E_g(La3NbO7) = 3.9 eV.

LaMgNi4 has no band gap: it is a metal.